formula, source, value [1e-6 eV/bar]
"TiO2 (P42/mnm): Hydrostatic pressure coefficient dEg/dP of rutile's indirect-allowed absorption edge (positive: the gap widens on compression), from deformation potentials measured under uniaxial stress along [001], [100] and [110]", experimental, 1.19
"PbSe (Fm-3m, 4 K): Hydrostatic pressure coefficient dEg/dP of the direct band gap at L of rock-salt PbSe at 4 K (negative: the gap narrows under compression)", experimental, -8.7